Some typical values of the band gap are 8.2 eV for InF3, 5.9 eV for BaTeH2(OF2)2, 5.3 eV for Ba5(BO3)3F, 10.59 eV for BaF2, 9.9 eV for CsF and 3.06 eV for Sr2SnS3F2.